Laboratory data

| compound | value [K/kbar], measured |
|---|---|
| YB6 (Pm-3m): Slope dTc/dp of the superconducting transition temperature with hydrostatic pressure, linear fit from 0 to 9.2 kbar (negative means Tc falls under compression; Tc is 6.59 K at ambient pressure) | -0.0547 |
| GdZn (Pm-3m): Slope of the ferromagnetic Curie temperature of GdZn with hydrostatic pressure, dTc/dP (negative: Tc, about 270 K at ambient pressure, falls on compression) | -0.13 |
| Cr2CdS4 (Fd-3m): Slope dTc/dP of the ferromagnetic Curie temperature of CdCr2S4 (84 K at ambient pressure) under hydrostatic pressure up to 10 kbar, not biaxial strain; negative means compression lowers Tc | -0.58 |